How wide is the energy gap in Sr2NiTeO6? It's about 3.71 eV.

Rh3Te4 is a metal (E_g = 0 eV).

The energy gap in Ag2Mo3Te3O16 amounts to approximately 2.85 eV.

CuIn5Te8 is characterized by an energy gap of around 0.94 eV.

The energy gap of Zn0.1Cd0.9Te0.1S0.9 is about 2.16 eV.

It takes approximately 1.84 eV to lift an electron across the energy gap of LiGa0.55In0.45Te2.

Going from caesium bismuth telluride to CoTeO4, the energy gap rises from 0.1 eV to 2.42 eV.

With an energy gap of about 1.08 eV, PbIn6Te10 is a semiconductor.

The valence and conduction bands of germanium(II) telluride (GeTe) are separated by about 0.7 eV.